| Compound | Eg (eV) |
|---|---|
| Mg2Ge0.6Si0.4 | 0.75 |
| CsTaGeS5 | 1.99 |